Take the gap of CuTeCl to be around 1.4 eV. CsZnErTe3's gap is 2.12 eV. NaTePO5 is known to have a gap of approximately 3.83 eV. The gap of NaSbTe2 (0.47 eV) is narrower than that of AgInTe2 (0.96 eV). The gap of TeY is 0 eV, as it is metallic.